Nd₄Se₃O₄ exhibits an energy gap of 1.87 eV.

With an energy gap of 4.77 eV, K₂Cd(SeO₃)₂ is a wide-gap material.

For Y₄Ti(SeO)₄, the energy gap is around 0.32 eV.

AgGaSiSe₄ possesses an energy gap of approximately 2.63 eV.

SnS0.3Se0.7 has a 0.91 eV energy gap.

The energy gap in Ga0.995B0.005Se amounts to around 1.96 eV.

BaGa₂SnSe₆ is a semiconductor whose energy gap is around 1.95 eV.

E_g(Eu₃Ag₂Ge₂Se₈) = 2.0 eV.

The valence and conduction bands of Cu₃YSe₃ are separated by about 0.88 eV.

AgGaSe₂ possesses an energy gap of approximately 1.8 eV.